LaYbS₃
Band gap: 1.6 eV

LaWN₃
Band gap: 1.2 eV

LaPb₃
Band gap: 0 eV

LaCuOTe
Band gap: 2.31 eV